Experimental results

[experimental] Ca3Al2(SiO4)3 (Ia-3d): bulk modulus = 167.4 GPa
[experimental] MgCO3 (R-3c, powder, calcite structure, 300 K): bulk modulus = 103 GPa
[experimental] Si3N4 (Fd-3m, powder, cubic spinel (gamma)): bulk modulus = 290 GPa
[experimental] LaPO4 (P21/c): bulk modulus = 125 GPa
[experimental] NaCl (Fm-3m, B1 rock salt, 300 K): bulk modulus = 25 GPa
[experimental] MgAl2O4 (Cmcm, powder): bulk modulus = 219 GPa
[experimental] MgAl2O4 (Fd-3m, 295 K): bulk modulus = 199 GPa
[experimental] CuAl2 (I4/mcm, powder): bulk modulus = 117 GPa
[experimental] K2Ce(PO4)2 (P21/c, powder, monoclinic): bulk modulus = 52 GPa
[experimental] TiO2 (Pnma): bulk modulus = 309 GPa
[experimental] Ho2Si4N6C (P21/c, powder, nitridocarbidosilicate): bulk modulus = 162 GPa
[experimental] Sc0.6Zr0.4F3.4 (Pm-3m, 298 K): bulk modulus = 73 GPa